Gap
- K2Cu2GeS4: 2.3 eV
- Cu0.68Ag0.3InTe2: 0.9 eV
- Cu3TaS4: 2.75 eV
- CuCr2Se4: 0 eV